Band-gap energy
- CaBi3: 0 eV
- CaTa2O6: 4.0 eV
- Ca3Co4Sn13: 0 eV
- CaMg2N2: 3.2 eV
- Ca5C60: 0 eV
- Ca3Mn2O7: 1.29 eV
- CaCe2S4: 2.15 eV
- Sr2CaWO6: 3.6 eV
- CaCl2: 10.5 eV
- Ca2FeClO3: 2.19 eV